Y4Si3S12 is a semiconductor whose bandgap is around 2.5 eV.

For Y3Os8B6, the bandgap is zero.

For YV2Al20, the bandgap is zero.

YMoB4 has a bandgap of 0.28 eV.

E_g(Y3GaO6) = 5.49 eV.

For Rh3Y, the bandgap is zero.

What is the bandgap of Pt2Y? It has none, as it is a metal.

Cs2LiYCl6 exhibits a bandgap of approximately 7.5 eV.

Ir3Si5Y2 is a metallic conductor, and has no bandgap.

Y4AlSiNO8 has a 4.56 eV bandgap.